How wide is the forbidden gap in Pb₁₄As₆S₂₃? It's 1.38 eV. In0.93Ga0.07As (E_g = 0.48 eV) is a narrow-gap material. Consider Ba₂AsSbSe₅, which has a forbidden gap of about 1.43 eV. The forbidden gap of AsI₃ is around 2.08 eV.